CaBi3 is a metallic conductor, and has no forbidden gap. The forbidden gap in KBiFe2O5 amounts to around 1.6 eV. The forbidden gap of CuBiS2 is 1.65 eV. What is the forbidden gap of BiB2O4F? It is about 4.43 eV. It takes 3.1 eV to lift an electron across the forbidden gap of Bi12TiO20. BiGdO3 possesses a forbidden gap of about 2.25 eV.